formula, source, standard entropy [J/(mol K)]
"Cu2PHO5 (Pnnm, powder, 298.15 K)", experimental, 167.6
"Cr2O3 (R-3c, 298.15 K)", experimental, 81.2
"Mg(OH)2 (P-3m1, 298.15 K)", experimental, 63.2
"BaH2Br2O7 (C2/c, 298 K)", experimental, 292.4
"CrN (Fm-3m, 298 K)", experimental, 37.76
"Cr7C3 (Pnma, 298 K)", experimental, 201.2
"Sm2O3 (C2/m, 298.15 K)", experimental, 150.6
"BaZrS3 (Pnma, powder, 298.15 K)", experimental, 173.4
"BiSeI (Pnma, powder, 298 K)", experimental, 147.4
"FeAg2SnS4 (I-42m, powder, 298 K)", experimental, 273
"BaMoO4 (I41/a, 298.15 K)", experimental, 152.6
"PbSiO3 (P2/c, 298.15 K)", experimental, 109.9